SrSi6N8 has a forbidden gap of 3.6 eV. SrZnGeS4 and SrSn0.8Al0.2O3 have forbidden gaps of 3.63 and 4.0 eV, respectively. The forbidden gap of SrPt2Bi2 is 0 eV, as it is metallic.